LaFS0.11Se0.89 has a bandgap of approximately 2.23 eV. How wide is the bandgap in Sr2CoGe2S6O? It's approximately 2.77 eV. It takes 2.5 eV to lift an electron across the bandgap of LaS1.86Se0.14. Cu2SiS3 exhibits a bandgap of 2.56 eV.